CuAuSe4 exhibits an energy gap of 0.52 eV. The energy gap of LiCu3TiTe4 is around 1.34 eV. The accepted value for the energy gap of Cu0.735Ga0.71Ge0.285S2 is around 2.11 eV. What is the energy gap of Cu3LiSn2O6? It is 2.2 eV.